The bandgap in SrB6 amounts to 1.0 eV.

The valence and conduction bands of Sr0.95Ti0.95Cu0.05O3 are separated by 3.27 eV.

The accepted value for the bandgap of KSr4B3O9 is 3.91 eV.

SrTiN2 (Eg = 1.63 eV) is a semiconductor.

SrAuSi3 is a metal, with no bandgap.

Eg(SrBi2Ta2O9) = 4.0 eV.